SrAlSiH is known to have a gap of around 0.63 eV. Consider C14H10, which has a gap of 3.9 eV. NaH4C3N3O4's gap is about 5.06 eV. C5H6IN3O2 is known to have a gap of 2.53 eV. AgH3C4IN is a semiconductor with a gap of about 2.92 eV. How wide is the gap in NH4H2PO4? It's around 6.8 eV. H2O has a 7.4 eV gap. Another example is SiHO0.14, with a gap of around 2.47 eV. What is the gap of LaH2? It has none, as it is a metal. H2 possesses a gap of 15.0 eV.